{"formula": "DyMg2Cu9 (P63/mmc, by heat capacity, resistivity and susceptibility, on a single crystal)", "source": "experimental", "Néel temperature [K]": 9}
{"formula": "Fe2Si2Yb (I4/mmm, of the Yb moments, for Yb)", "source": "experimental", "Néel temperature [K]": 0.75}
{"formula": "BaMn2V2O8 (I41/acd, of the Mn moments, for Mn)", "source": "experimental", "Néel temperature [K]": 37}
{"formula": "ErAl3 (R-3m, by magnetisation measurements, on a single crystal)", "source": "experimental", "Néel temperature [K]": 5.7}
{"formula": "TbPdAl (P-62m, by magnetic susceptibility)", "source": "experimental", "Néel temperature [K]": 43}
{"formula": "CeC2 (I4/mmm, by neutron diffraction)", "source": "experimental", "Néel temperature [K]": 33}
{"formula": "CeTe (Fm-3m)", "source": "experimental", "Néel temperature [K]": 2.2}
{"formula": "Tb2Ni3Si5 (Ibam, roughly, of the Tb moments, for Tb)", "source": "experimental", "Néel temperature [K]": 19.5}
{"formula": "As2CeNi2 (I4/mmm, roughly, of the Ce moments, for Ce)", "source": "experimental", "Néel temperature [K]": 5}
{"formula": "Cr2TeO6 (P42/mnm, roughly)", "source": "experimental", "Néel temperature [K]": 93}
{"formula": "Mn3Sn (P63/mmc, by neutron powder diffraction, on a polycrystal)", "source": "experimental", "Néel temperature [K]": 430}
{"formula": "CeIrAl4Si2 (P4/mmm, of the Ce moments, by heat capacity, on a single crystal, for Ce)", "source": "experimental", "Néel temperature [K]": 15.5}
{"formula": "CeMnSi (P4/nmm, roughly, of the Mn moments, by electrical resistivity, on a single crystal, for Mn)", "source": "experimental", "Néel temperature [K]": 240}
{"formula": "ErAl2Ge2 (P-3m1, roughly, from heat capacity and magnetic susceptibility, on a single crystal)", "source": "experimental", "Néel temperature [K]": 4}
{"formula": "Dy2Ge2Mg (P4/mbm)", "source": "experimental", "Néel temperature [K]": 24}
{"formula": "TbMnO3 (Pnma, of the Mn moments, by magnetisation, on a single crystal, for Mn)", "source": "experimental", "Néel temperature [K]": 42}